For LTB, the band gap is approximately 10.1 eV. With a band gap of 2.5 eV, Li2ZnGeSe4 is a semiconductor. Lithium zinc thiophosphate is characterized by a band gap of about 3.38 eV. Li2BaSnSe4 is known to have a band gap of 2.18 eV.